Potassium silicofluoride (K₂SiF₆) is an insulator with a band gap of around 9.6 eV.

CeRuSiH is metallic, so its band gap is 0 eV.